CuIr2S4 has a band gap of around 0.15 eV.

The valence and conduction bands of LaS1.86Se0.14 are separated by 2.5 eV.

$E_g$(OsAsS) = 1.3 eV.

What is the band gap of Cs(SbS2)2? It is 2.05 eV.

$E_g$(Pu3S4) = 0.5 eV.

Going from CuBiS2 to BaAl2S4, the band gap rises from 1.65 eV to 4.1 eV.

For SrTb2S4, the band gap is 2.88 eV.

What is the band gap of Ba2Cd2Cu2S5? It is approximately 2.21 eV.

Take the band gap of EuZrS3 to be 1.09 eV.